The band gap of Ca3B6Rh8 is 0 eV, as it is metallic.

Going from calcium orthostannate to potassium calcium trifluoride (KCaF3), the band gap rises from 5.05 eV to 10.86 eV.

What is the band gap of Ca5In2Sb6? It is about 0.64 eV.